Hg4BiSe2Cl5's band gap is approximately 2.53 eV. KHg2 has no band gap: it is a metal. For Hg3AsS4Br, the band gap is 2.43 eV. Eg(Rb2Hg6S7) = 1.55 eV.